Reported measurements

formula	optical gap (experimental) [eV]
Sn0.97Bi0.03O2 (P42/mnm, film, optical transmittance)	4.22
C22H22N2O2S2 (P21/c, diffuse reflectance)	2.73
CsBa2Nb3O10 (P4/mmm, with about 10% of Ba₃Nb₅O₁₅ in the sample, at an unstated temperature, by diffuse reflectance, on a powder)	3.25
TlBiP2S6 (P21, at 298 K, by diffuse reflectance)	1.81
WTe0.12S1.88 (P-6m2, 1 layer, room-temperature photoluminescence)	1.91
Ga2O3 (C2/m, for light polarised along b, at room temperature, from a Tauc plot, on a single crystal)	4.79
SiH0.8O0.1Cl0.1 (P-3m1, diffuse reflectance)	2.53
ScCuO2 (R-3m, film, optical absorption, 20 K)	3.97
K2PdBr4 (P4/mmm, optical absorption, 8 K)	1.82
Sb2Te3 (R-3m, film, 37 nm, FTIR transmittance and reflectance, 295 K)	0.24
Bi2Se3 (R-3m, few layer, 4 layers, tetradymite-type layered, optical absorption)	0.58
BiTeCl (P63mc, infrared transmission onset, 5 K)	0.77